With a forbidden gap of about 8.3 eV, La2CaB10O19 is an insulator. LaBiFe2O6 is known to have a forbidden gap of 2.17 eV. The forbidden gap of lanthanum monosilicide is 0 eV, as it is metallic. Take the forbidden gap of lanthanum bromide to be 5.3 eV.